LaRh5 has a gap of 0 eV. It is a metal. V3Re has a gap of 0 eV. It is a metal. For Re6S8Br2, the gap is 1.7 eV. TaReSi is a metal (Eg = 0 eV).